The conduction band of Sr2ZnMoO6 lies 2.7 eV above its valence band.

It takes about 3.58 eV to lift an electron across the energy gap of LiLu(MoO4)2.

The valence and conduction bands of MoSe2 are separated by approximately 1.1 eV.

$E_g$(RbMoO3(IO3)) = 3.1 eV.

For MoGe2, the energy gap is zero.

AgMo6Se8 is a metal ($E_g$ = 0 eV).

The energy gap of Mo3P is 0 eV, as it is metallic.

In2Mo15Se19 is a metal, with no energy gap.

MoN has an energy gap of 0 eV. It is a metal.

NdMo6S8 has no energy gap: it is a metal.